Sr₂ZnSn₂OS₆
Forbidden gap: 3.52 eV

Sr₃SiO
Forbidden gap: 0.84 eV

Sr₃Al₂O₆
Forbidden gap: 6.3 eV

Ba0.35Sr0.65Si2
Forbidden gap: 1.15 eV

Sr₂FeNbO₆
Forbidden gap: 2.06 eV

SrCrO₄
Forbidden gap: 2.44 eV

Sr₂PbO₄
Forbidden gap: 1.75 eV

KSr₄B₃O₉
Forbidden gap: 3.91 eV

SrCdGeSe₄
Forbidden gap: 1.9 eV

SrIr₄In₂Ge₄
Forbidden gap: 0.25 eV